Ca2V2O7's band gap is around 2.67 eV. Ga5V2 is a metallic conductor, and has no band gap. It takes around 2.0 eV to lift an electron across the band gap of VOCl. V8C7 is a metal, with no band gap. V5Si3 has no band gap: it is a metal. V3Si is a metal, with no band gap. Lu0.5Nd0.5VO4 is a wide-gap material whose band gap is approximately 3.65 eV. Ti0.9688V0.0312O2 is a wide-gap material. Its band gap is 3.22 eV. V3In is a metal ($E_g$ = 0 eV). Ca5Mg4(VO4)6 is characterized by a band gap of about 2.59 eV.